| Crystal | Forbidden gap (eV) |
|---|---|
| PbTe0.45Se0.35S0.2 | 0.34 |
| PbBi2Te4 | 0.2 |